Ag6Ge10P12 has a band gap of around 0.76 eV. KAg3Se2 is a semiconductor with a band gap of 1.0 eV. With a band gap of 2.18 eV, AgGaO2 (β) is a semiconductor. AgInS2 (chalcopyrite) has a band gap of 1.9 eV.